| Compound | E_g (eV) |
|---|---|
| Pb0.9Cd0.1I2 | 2.4 |
| CsCdTmTe₃ | 2.01 |
| cadmium diiodide | 3.5 |
| CsAgCdS₂ | 2.42 |